formula	formation enthalpy (experimental) [kJ/mol]
Bi2Se1.2Te1.8 (R-3m, 298 K)	-104.3
La4Sb3 (I-43d, 300 K)	-832.1
MnB2 (P6/mmm, 298 K)	-63.3
RbClO3 (R3m, 298.15 K)	-402.9